## ZrN (Fm-3m, film): Diffraction angle 2θ (Cu Kα) of the (111) reflection of a rocksalt ZrN film with 74% of the Zr replaced by Ta, up from 33.8 degrees in the pure ZrN film; a higher angle means that Ta contracts the lattice
Measured results
value: 34.9 degrees 2θ